Band gap
- Cu₃AsSe₄ (I-42m): 0.88 eV
- CuTe₂I: 1.2 eV
- SrCu₂As₂: 0 eV
- CsCu₅Se₃: 1.4 eV